For AsI3(S8)3, the energy gap is 2.31 eV.

The conduction band of SmZnAsO lies about 1.9 eV above its valence band.